Some typical values of the band gap are 0.9 eV for dicalcium silicide, 1.6 eV for Ca2ZnN2, 2.01 eV for Ca5As2(NH)2 and 2.82 eV for Ca4Bi6O13.